AuGa2 has no gap: it is a metal. Consider As2O3, which has a gap of 4.0 eV. NaSnAs exhibits a gap of 0.65 eV. FeAs2 is a narrow-gap material with a gap of 0.2 eV.